composition, source, value [1e-5 kbar^-1]
"Si2N2O (Cmc21, powder): Average volume compressibility, -(1/V)(dV/dP), for pressures up to 23 kbar; positive means the cell shrinks under pressure", measured, 79